Some typical values of the bandgap are 0.9 eV for GeP and 0.34 eV for Ru2Ge3 (high-temperature).